Bi3O4Cl
Band gap: 2.8 eV

K2Ti4O9
Band gap: 3.54 eV

TmCrO3
Band gap: 3.29 eV

Gd2SeO2
Band gap: 3.6 eV

Bi2Sn2O7
Band gap: 2.75 eV

BaZnBO3F
Band gap: 5.56 eV

Ag2O
Band gap: 1.2 eV

Sr4Ta2O9
Band gap: 4.81 eV

CaTiO3
Band gap: 3.5 eV

Li2ZrTeO6
Band gap: 4.06 eV